The bandgap of HgMg₂ is 0 eV, as it is metallic.

The conduction band of Eu(MgBi)₂ lies around 0.3 eV above its valence band.